Band gap
- Al₁₀V: 0 eV
- CuAlBr₃Cl: 4.39 eV
- Al₂Ru: 0.3 eV
- Al0.2Ga1.8O3: 4.79 eV